formula	magnetic order (experimental)
Ba2Cu3(ClO2)2 (I4/mmm, at 5 K, by neutron diffraction, on a powder)	antiferromagnetic
Mn5O8 (C2/m, in an A-type pattern, at 9 K, by neutron diffraction, on a powder)	antiferromagnetic